What is the gap of PrNi₅? It has none, as it is a metal. Po has a gap of 0 eV. It is a metal. ScPd₂Sn has no gap: it is a metal. YPd₂Si₂ has no gap: it is a metal.